| Material | Band gap (eV) |
|---|---|
| Cu3NaSn2O6 | 2.2 |
| Cu6Ge6O24H12 | 3.76 |
| NaCu2O2 | 2.25 |
| Ba3(VO4)2 | 3.8 |
| K3Li2Nb5O15 | 3.2 |
| AgIO3 | 3.4 |
| KBa2Ta3O10 | 3.5 |
| Li2IrO3 | 0.34 |
| Ca2Sb2O2S3 | 2.36 |
| ZrV2O7 | 2.05 |